The bandgap of Ba₂AlSbS₅ is 2.57 eV.

The conduction band of Li₂BaSiSe₄ lies about 2.47 eV above its valence band.